For AlSb, the band gap is 1.6 eV. CuPb13Sb7S24 is known to have a band gap of around 1.44 eV. What is the band gap of USb2? It has none, as it is a metal. CrSb2 is a narrow-gap material with a band gap of 0.16 eV.